With a band gap of around 1.37 eV, Ba2As1.25Bi0.75Se5 is a semiconductor. E_g(BaFe2Se3) = 0.25 eV.